Ag₂O
Bandgap: 1.2 eV

AgSbS₂
Bandgap: 1.72 eV

AgGaSiSe₄
Bandgap: 2.63 eV

AgAs₂La
Bandgap: 0 eV